Values from experiment

| composition | highest zone-centre phonon [cm⁻¹], experimental |
|---|---|
| BiVO4 (C2/c, film, monoclinic clinobisvanite) | 827 |
| LiNO3 (R-3c) | 1385 |
| GaSb (F-43m, by Raman scattering, on a bulk sample) | 226 |
| MoTe2 (P21/m, monolayer, 1T' monoclinic, 300 K) | 270 |
| ZnMn2O4 (I41/amd, ceramic, tetragonal spinel, 300 K) | 679 |
| SrC6 (P63/mmc, polycrystal) | 1501 |
| Eu2O3 (Ia-3, powder) | 559 |
| Pb0.5Sn0.5Te (Fm-3m, cubic rocksalt, 5 K) | 29.04 |